[measured] KYS2 (R-3m): unit cell = a = 4.02 Å
[measured] Si2N2O (Cmc21): unit cell = a = 8.87 Å, b = 5.49 Å, c = 4.85 Å, 11.8 Å³ per atom
[measured] TiBrN (Pmmn): unit cell = a = 3.35 Å, b = 3.93 Å, c = 8.33 Å, 18.3 Å³ per atom
[measured] EuTl2 (P63/mmc): unit cell = a = 5.04 Å, c = 7.96 Å, 29.1 Å³ per atom
[measured] Mn6Ni16Si7 (Fm-3m, powder, Mg6Cu16Si7-type cubic G-phase, 100 K): unit cell = a = 11.12 Å
[measured] Y3Ga5O12 (Ia-3d): unit cell = a = 12.27 Å, 11.6 Å³ per atom
[measured] Ba(SbO3)2 (P-31m): unit cell = a = 5.3 Å, c = 5.76 Å
[measured] Cd0.967Ga0.022Cr2Se4 (Fd-3m): unit cell = a = 10.74 Å
[measured] Rb3V2Br9 (P63/mmc, 296 K): unit cell = a = 7.4 Å, c = 18.61 Å
[measured] C26H26S2 (P-1, 120 K): unit cell = a = 4.58 Å, b = 9.22 Å, c = 12.49 Å
[measured] Pr2Ta2O9 (P21/c): unit cell = 14.0 Å³ per atom
[measured] C26H12Cl4GaS14 (P21/m, 296.1 K): unit cell = a = 7.06 Å, b = 34.58 Å, c = 7.61 Å